The band gap of V3Sn is 0 eV, as it is metallic. For Cs2SnI3.18Br2.82, the band gap is around 1.52 eV. SnS0.34Se1.66 and SnS0.8Se1.2 have band gaps of 1.41 and 1.53 eV, respectively. The band gap of Sn3O4 is 2.9 eV. K2Na2Sn3S8 is a semiconductor whose band gap is about 2.38 eV.